The valence and conduction bands of RuAsS are separated by 1.2 eV. KSnAsS5 is a semiconductor with a band gap of 2.11 eV. Germanium diarsenide (GeAs2) has a 1.06 eV band gap. Gallium(III) arsenide (GaAs) is a semiconductor with a band gap of about 1.42 eV. Consider zinc monoarsenide (ZnAs), which has a band gap of 0.9 eV. Cs2Cr3As3 is a metal (Eg = 0 eV).